What is the bandgap of NH4H2PO4? It is around 6.8 eV.

Pd5P2 is metallic, so its bandgap is 0 eV.

Take the bandgap of NaB3P2S10 to be 3.42 eV.

PRhTa has a bandgap of 0 eV. It is a metal.